Band gap
- UIrGa: 0 eV
- UPdIn: 0 eV
- USn3: 0 eV
- USi3: 0 eV